Table 7. Band gap of some solids
Material	E_g (eV)
LaPdBi	0.05
Ag2BiO3	1.25
BiTeBr	0.62
AgBi(PSe3)2	1.4